By experiment, one obtains for C2H4O2 (Pna21, 40 K) a unit cell of a = 13.151 Å, b = 3.923 Å, c = 5.762 Å.

By experiment, one obtains for TlV5Se8 (C2/m) a unit cell of a = 18.354 Å, b = 3.466 Å, c = 8.904 Å.

Measurements on Mg2NF (I41/amd) yield a unit cell of a = 4.186 Å, c = 10.042 Å.

Measurements on Cd2AsO4F (C2/c) yield a unit cell of 14.01 Å³ per atom.

By experiment, one obtains for C5H6ON10 (P-1, 170 K) a unit cell of 9.53 Å³ per atom.

Measurements on LiFe6Ge4 (R-3m) yield a unit cell of a = 5.045 Å, c = 19.66 Å, 13.13 Å³ per atom.

By experiment, one obtains for MnB2 (P6/mmm, powder) a unit cell of a = 3.006 Å, c = 3.037 Å.

By experiment, one obtains for In3Ni2 (P-3m1) a unit cell of a = 4.39 Å, c = 5.2 Å, 17.36 Å³ per atom.